Experiment gives InRh2U2 (P4/mbm) a Sommerfeld coefficient of 280 mJ/(mol K²).